$E_g$(Cu2MnGeS4) = 2.21 eV.

In4S5 possesses a forbidden gap of 0.9 eV.

Rb4GeP4S12 possesses a forbidden gap of 3.0 eV.

The forbidden gap of TiS3 is 1.07 eV.